Chromium aluminum carbide (Cr₂AlC) has no bandgap: it is a metal. Aluminium is a metal (E_g = 0 eV).